chromium sulfur bromide (CrSBr)
Band gap: 1.5 eV

hafnium disulphide
Band gap: 1.96 eV

rhodium sesquisulfide (Rh2S3)
Band gap: 0.8 eV

GdScS3
Band gap: 2.1 eV

Dy4GaSbS9
Band gap: 2.58 eV

tin sesquisulfide
Band gap: 1.1 eV